Eg(CuAl0.5Ga0.5Se2) = 2.21 eV. The valence and conduction bands of Gd1.05Sc0.95Se3 are separated by around 1.2 eV. TlSe is a semiconductor whose band gap is about 0.74 eV. How wide is the band gap in Ga0.6In1.4Se3? It's approximately 2.09 eV. Gd2SnSe5 possesses a band gap of approximately 1.7 eV. Pb2TiOF(SeO3)2Cl is a wide-gap material with a band gap of approximately 3.34 eV.